| Compound | Eg (eV) |
|---|---|
| C18H42Bi2I9N3 | 2.02 |
| YFe2SiC | 0 |
| Ta2AlC | 0 |
| C18H10Cl2O2S2 | 2.08 |
| C14H8S2 | 3.25 |
| Mo2GaC | 0 |
| naphthalene (C10H8) | 5.0 |
| CoC2(SN)2 | 3.2 |
| niobium indium carbide (Nb2InC) | 0 |
| dicerium tricarbide | 0 |